| Compound | Eg (eV) |
|---|---|
| NbRu3 | 0 |
| RuAsS | 1.2 |
| CeRu4As12 | 0.1 |
| Ru2Ge3 (high-temperature) | 0.34 |
| Ru2Zr | 0 |
| ruthenium monosilicide (RuSi) | 0.26 |
| ruthenium disulfide | 1.3 |
| RuBe2 | 0 |
| Sr(RuO3)2 | 0.4 |
| NbRuB | 0 |